For Ag6PS5Br, the band gap is 1.95 eV.

NaB3P2S10's band gap is about 3.42 eV.

LiMgP0.83V0.17O4 exhibits a band gap of 3.9 eV.

InAs0.76P0.24 is a semiconductor whose band gap is 0.61 eV.

Consider scandium phosphide (ScP), which has a band gap of 1.1 eV.

With a band gap of around 2.02 eV, cadmium diphosphide (CdP2) is a semiconductor.